Reported measurements

FeSe2 (Pnnm, film): Limit of single-phase Co substitution for Fe in marcasite FeSe2 films selenized at 350 °C: Fe1-xCoxSe2 stays marcasite, its lattice constants growing with x, until the cubic pyrite phase starts to appear at x = 0.62 | lab-measured | value 0.62 Co fraction x = Co/(Fe+Co)